Bi2MoO6 and potassium tetratitanate (K2Ti4O9) have band gaps of 2.7 and 3.54 eV, respectively. Ti0.997V0.003O2 is characterized by a band gap of about 3.16 eV. The valence and conduction bands of Ba0.75Sr1.25ZnWO6 are separated by 3.58 eV. SrTa2O6 (orthorhombic) is a wide-gap material with a band gap of about 4.4 eV. Strontium magnesium disilicate is an insulator. Its band gap is approximately 7.0 eV. Ba3Y4O9 (Eg = 5.59 eV) is an insulator. The conduction band of PbTa4O11 lies around 3.8 eV above its valence band. Ca3Al2Ge3O12 is an insulator. Its band gap is 6.0 eV. Terbium(IV) oxide is known to have a band gap of 2.0 eV.